AlN (P63mc, film, 10 K): Photon energy at 10 K of the emission attributed to electrons bound at nitrogen vacancies recombining with free holes in ion-implanted AlN; it lies below, and replaces, the 6.05 eV band-edge line of the as-grown film, and is the same for Co, Mn and Cr implants | experimental | value 5.87 eV
ZnO (P63mc, film): Luminescence emission energy of epitaxial ZnO:Te films with Te on the Zn site. It stays at about 3 eV whatever the Te content, and the authors explain it by accompanying Zn vacancies | experimental | value 3 eV
InCuS2 (I-42d, powder): Approximate decrease of the band gap of CuInS2 on Mn substitution, relative to undoped CuInS2 (positive means a smaller gap); one figure given for the Cu-site and In-site series together, which are single-phase up to 10% Mn on the site | experimental | value 0.1 eV
Ga2S3 (Cc, 10 K): Height above the valence band edge of the native acceptor level in undoped monoclinic Ga2S3, on which the blue and red donor-acceptor emissions end at 10 K; linked to Ga vacancies by interpretation of the luminescence, not by direct identification | experimental | value 0.42 eV
MgO (Fm-3m): Optical band gap of MgO with 13% of the Mg replaced by Fe, from a Tauc plot of low-pressure absorption spectra (high-spin Fe2+); the authors call it a minimum value, likely too low because broad-range UV spectra were lacking | experimental | value 2.75 eV
InSe (R3m): Energy of the acceptor level in Hg-doped p-type InSe (0.02 to 0.1 at% Hg), measured upward from the valence band top (positive = inside the gap) | experimental | value 0.07 eV
TiO2 (C2/m, nanostructure): Band gap of bronze TiO2(B) containing oxygen vacancies (vacuum-annealed at 350 C; F-centres seen by EPR; vacancy amount and site not determined), at room temperature. This is the gap itself, not a shift: the air-annealed, nearly stoichiometric sample has 3.24 eV, so the vacancies narrow the gap by 0.21 eV | experimental | value 3.03 eV
GaN (P63mc, film): Depth of the N vacancy (+/0) donor level below the conduction-band minimum (positive = below the edge), as the DLTS activation energy of electron trap EE1, which the authors assign to the N vacancy; dilute defects made by electron irradiation that displaces only N atoms | experimental | value 0.13 eV
Bi (R-3m): Formation energy of one Bi vacancy in pure rhombohedral Bi (positive means it costs energy), from the equilibrium defect concentration between 50 and 260 C, assuming the defects are monovacancies | experimental | value 0.35 eV
InP (F-43m, 300 K): Band gap of In1-xAlxP at its direct-to-indirect crossover, Al fraction x = 0.44, at about 300 K (the largest direct fundamental gap of the alloy, up from 1.34 eV at x = 0) | experimental | value 2.33 eV
ZrS2 (P-3m1, 1T, 300 K): XA transition (tentatively A point), bowing in the variable x/2 | experimental | value 0.22 eV
ZnSe (F-43m): Height of the localized level of Te on a Se site above the valence band edge of ZnSe (approximate; positive is into the gap), from a band-anticrossing fit to measured gaps of ZnSe1-xTex | experimental | value 0.1 eV
Se (P21/c): Indirect band gap of trigonal Se (P3121 or P3221), the chain phase that monoclinic P21/c Se converts to; the gap itself, not a difference (higher of two quoted measurements) | experimental | value 1.85 eV
AlAs (F-43m, film): Indirect (X) band gap, from photoluminescence extrapolated to 0 K, of an Sb-rich AlSb/AlAs (001) digital-alloy superlattice with a nominal period of 4.0 monolayers AlSb and 0.8 monolayer AlAs (unequal layers, mean composition AlAs0.08Sb0.92), lattice-matched to GaSb; the random alloy of the same composition gives 1.619 eV | experimental | value 1.602 eV
Ag (Fm-3m, film): Photon energy at which the real permittivity equals -2 in fcc Ag with 11.5 at.% Al, up from 3.49 eV in pure Ag (it first dips to 3.45 eV at 2 at.% Al) | experimental | value 3.76 eV
Ga2Se3 (Cc, film): Depth below the Fermi level (positive = below) of the peak of the occupied Cr 3d state that Cr adds to Ga2Se3, about 1.8 eV, with up to about 8% of the cations Cr. The valence band maximum lies a few tenths of an eV below the Fermi level and moves by no more than 0.1 eV, so the state lies in the upper valence band and the film stays semiconducting | experimental | value 1.8 eV
SiC (P63mc, 4-layer polytype): formation enthalpy of the carbon vacancy in 4H-SiC under carbon-rich conditions, lattice sites not resolved (measurements span 4.8 to 5.0 eV) | experimental | value 4.8 eV
Bi2O3 (P21/c, powder): Optical band gap of tetragonal beta-Bi2O3 (P-421c), powder of broccoli-shaped rod aggregates; lower than the 2.76 eV of monoclinic alpha-Bi2O3 (P21/c) of the same morphology (both from indirect Tauc fits) | experimental | value 2.25 eV
GaSe (P63/mmc): Energy of the lower of two in-gap levels assigned to Ni in Ni-doped GaSe (0.01 to 0.11 wt% Ni, lattice site not determined), given as the photon energy that fills the level with electrons, so counted upward from the valence band; a level position, not a change of the gap | experimental | value 1.65 eV
GaN (P63mc, 4 K): Photon energy of the higher of two Pt-related photoluminescence lines (Pt1) inside the band gap of Pt-doped wurtzite GaN at 4 K (an in-gap emission, not the band gap; assigned to one Pt atom by radiotracer decay) | experimental | value 1.461 eV
ZnGeP2 (I-42d): Hole binding energy (acceptor level above the valence band maximum) of the native acceptor attributed to the Zn vacancy in ZnGeP2, from infrared absorption spectra; lower end of the quoted experimental range 0.6-0.7 eV | experimental | value 0.6 eV
GaCuSe2 (I-42d, film, 14 K): Lowest (A) band-gap transition energy at 14 K of CuGaSe2 under biaxial tension in the (001) plane, grown coherently on GaAs (in-plane a = 5.653 A against 5.61 A in bulk at room temperature, about +0.8% strain). This is the gap of the strained layer itself, not a shift | experimental | value 1.705 eV
Al (Fm-3m): Formation energy of one vacancy in pure fcc Al (energy cost, positive), experimental value quoted from a data compilation; uncertainty 0.03 eV | experimental | value 0.67 eV
ZnO (P63mc, surface, (000-1) face, wurtzite, 300 K): change of ionisation energy on H adsorption relative to clean surface | experimental | value -0.4 eV
GaCuS2 (I-42d): Band-gap bowing parameter b of CuGa(1-x)Al(x)S2 alloys (Al replacing Ga, x from 0 to 1), defined by Eg(x) = (1-x)Eg(CuGaS2) + x Eg(CuAlS2) - b x(1-x); positive b means the gap lies below the straight line between the end members | experimental | value 0.34 eV
GaP (F-43m): Activation energy for thermal excitation from the valence band up to the shallower of two deep levels caused by dilute Cu doping of GaP (the Cu centre's lattice site is not identified) | experimental | value 0.54 eV
GeO2 (P42/mnm): Thermal activation energy of electrical conduction (125-300 °C) in rutile GeO2 doped with 2.6 at.% Ga and holding 0.5 at.% unintentional Mo. Mo-containing crystals without Ga give 0.17 eV, so Ga barely changes it; the authors think a Mo impurity band is the likely origin, so it is not established as the Ga acceptor level | experimental | value 0.18 eV
SrSnO3 (Pnma, film, 11 nm): Direct optical gap (±0.1 eV) of SrSnO3 under biaxial in-plane tension that expands the cell volume by 1.7%, against 4.4 eV interpolated for no strain | experimental | value 4.31 eV
CdTe (F-43m, film, 5 K): Band gap at 5 K (high-energy edge of the photoluminescence) of a (001) CdTe/ZnTe superlattice with 27 Å CdTe and 30 Å ZnTe layers, about 8 Cd planes and 10 Zn planes per period, grown on a Cd0.5Zn0.5Te buffer | experimental | value 1.82 eV
CdSe (F-43m, nanostructure, 1.36 nm): Stokes shift of the Ag acceptor emission (conduction band to Ag level) below the band-edge exciton absorption, in 1.36 nm thick zinc-blende CdSe nanoplatelets with Ag as about 1% of the cations; positive means the emission lies lower, and it includes confinement and lattice relaxation | experimental | value 0.53 eV
Ti (P63/mmc): Arrhenius activation energy for diffusion of dilute Fe impurity in hcp (alpha) Ti parallel to the c axis (fast diffusion, attributed to an interstitial mechanism) | experimental | value 1.16 eV
GaAs (F-43m, film): Allowed direct gap (valence-band top to the Gamma-derived conduction state, above the minimum gap) of the (GaAs)4/(AlAs)4 (001) superlattice (n = 4) | experimental | value 2.19 eV